As measured, Gd2Zr2O7 (Fd-3m) is found to have a Young's modulus of 236 GPa.

As measured, Ta0.89Ti0.11C (Fm-3m) is found to have a Young's modulus of 525 GPa.

U3Si2 (P4/mbm, polycrystal, 98% dense) was studied experimentally, and its Young's modulus equals 125 GPa.

Ti0.55Ta0.44V0.01C (Fm-3m) was studied experimentally, and its Young's modulus equals 536 GPa.